It takes 1.89 eV to lift an electron across the band gap of NbS2Cl2. The accepted value for the band gap of LiNb3O8 is around 3.71 eV. The conduction band of GaNb4Se8 lies 0.12 eV above its valence band. The band gap of Nb5Sb4 is 0 eV, as it is metallic. LiNb0.55Ta0.45O3 is known to have a band gap of around 3.97 eV. The band gap in Rb7NbAs4 amounts to 1.8 eV.